sodium bromide
Band gap: 7.5 eV

Cs₂NaYI₆
Band gap: 3.65 eV

NaSbTe₂
Band gap: 0.47 eV

sodium tetrathiostannate
Band gap: 3.25 eV

Na₈Eu₂(Ge₂S₆)₂
Band gap: 2.15 eV

Na₂Ga₂SnS₆
Band gap: 2.29 eV